For SrO, the band gap is about 5.8 eV.

For SrAuSi3, the band gap is zero.

The band gap in SrSe amounts to approximately 3.81 eV.

SrBiClO2 has a band gap of approximately 3.5 eV.